Some typical values of the forbidden gap are 3.1 eV for Bi2Mo2O9, 0.94 eV for Ca5Bi2(NH)2, 0 eV for BiCu, 1.28 eV for Ba2FeBiS5, 0.4 eV for thallium bismuth sulfide (TlBiS2), 2.62 eV for Rb3Bi2Br9, 2.47 eV for lead bismuth oxybromide (PbBiO2Br), 0 eV for Bi2Pb, 1.44 eV for CuBiSCl2 and 1.5 eV for Ag0.65Bi0.45I2.